Zr3Pb
Band gap: 0 eV

ZrV2
Band gap: 0 eV

ZrB12
Band gap: 0 eV

ZrGeTe
Band gap: 0 eV